Ru7B3 is a metal, with no energy gap. SrRu2As2 is metallic, so its energy gap is 0 eV. The energy gap of RuBe2 is 0 eV, as it is metallic. RuO2 is metallic, so its energy gap is 0 eV. LaRu4Sb12 is a metallic conductor, and has no energy gap. What is the energy gap of RuP4? It is around 0.38 eV.